The band gap is 0 eV for Nb5Ge3, 2.3 eV for Nb2SnO6, 0 eV for niobium disilicide (NbSi2), 0 eV for Nb2CCl2, 0 eV for triniobium aluminide and 0 eV for Co2Nb.